CePt₄Ge₁₂ is metallic, so its band gap is 0 eV. PrOs₄As₁₂ has no band gap: it is a metal. PrAu₂Si₂ is a metal, with no band gap. PrSF possesses a band gap of 2.6 eV. The conduction band of CsZnPrTe₃ lies 2.12 eV above its valence band. PrAg₂In is a metal, with no band gap.